Table 7. Energy gap of some solids
Material	$E_g$ (eV)
hafnium triselenide (HfSe3)	1.02
CuGa0.95In0.05Se2	1.65
Na2ZnSe2	2.9
Nb3Se5Cl7	1.49
SnS1.74Se0.26	1.92
SnMo6S6Se2	0